| composition | value [cal/(mol K)], lab-measured |
|---|---|
| NaBH4 (P42/nmc, powder, 189.9 K): Entropy gained per mole of NaBH4 on going from the ordered tetragonal phase to the orientationally disordered cubic phase at 189.9 K (cubic minus tetragonal) | 1.22 |